| Crystal | E_g (eV) |
|---|---|
| PbTe0.65Se0.35 | 0.3 |
| GaTe0.65Se0.35 | 1.8 |